Measured properties

Experiment gives CaTe3O8 (C2/c, at 589 nm) a birefringence of 0.21.